BC₂N ($E_g$ = 2.0 eV) is a semiconductor.

B₄C possesses a gap of 2.09 eV.

YCrB₄ is characterized by a gap of 0.2 eV.

For GdRh₃B, the gap is zero.

Consider Pb₄(BO₃)₂SO₄, which has a gap of around 3.65 eV.

Another example is NaB₃P₂S₁₀, with a gap of 3.42 eV.